Eg(aluminium trifluoride) = 11.0 eV. For Ti2AlC, the bandgap is zero. Niobium trialuminide is a metallic conductor, and has no bandgap. CePd2Al has no bandgap: it is a metal. Eg(Ba3Sc2Ag2Se2O5) = 2.58 eV. The accepted value for the bandgap of La5Ti2AgS5O7 is 2.2 eV. Silver thioantimonite (Ag3SbS3) exhibits a bandgap of 1.8 eV. The bandgap of silver gallium sulfide is around 2.7 eV. Eg(Cs2AgBr2I) = 3.53 eV. Ag8SnSe6 is characterized by a bandgap of 0.82 eV.